Bandgap
- Li4MgGe2S7: 4.12 eV
- Pb2GeSe4: 1.42 eV
- UCu2Ge2: 0 eV
- CoGe2: 0 eV
- Cu2GeS0.6Se2.4: 1.07 eV
- EuCdGeSe4: 2.25 eV